For Ta₃Ir, the forbidden gap is zero. The forbidden gap of LaMg0.6667Ta0.3333O3 is about 4.6 eV. The conduction band of CsTaN₂ lies around 2.2 eV above its valence band. TaB is a metal (E_g = 0 eV). How wide is the forbidden gap in GaTaO₄? It's about 4.61 eV. Another example is SrTaO₂N, with a forbidden gap of 2.1 eV.